LaRu4Sb12
Band gap: 0 eV

SrLa4Ti4O15
Band gap: 3.82 eV